Laboratory data

- GaAs (F-43m, 300 K): Initial slope dEg/dx of the band gap of GaAs1-xSbx at x = 0 and 300 K (negative: Sb narrows the gap), the linear term of the empirical fit Eg = 1.42 - 1.9x + 1.2x^2 eV for 0 < x < 0.3: value (measured) -1.9 eV per unit Sb fraction x